With a band gap of 2.45 eV, C₄H₄N₆O₅ is a semiconductor. Consider NaH₃(SeO₃)₂, which has a band gap of approximately 4.95 eV. The band gap in Mn₂As₄H₃₂S₁₆N₈ amounts to 2.31 eV. Consider Cu₆Ge₆O₂₄H₁₂, which has a band gap of 3.76 eV. The valence and conduction bands of KH₂PO₄ are separated by 7.0 eV. The band gap of NaH₄C₃N₃O₄ is 5.06 eV. How wide is the band gap in C₂₂H₁₄ (P-1)? It's 1.78 eV. La(OH)SO₄ is an insulator. Its band gap is approximately 5.18 eV. C₁₄H₁₄N₂O₂ is a semiconductor. Its band gap is around 2.5 eV. C₁₀H₈ is known to have a band gap of about 5.0 eV.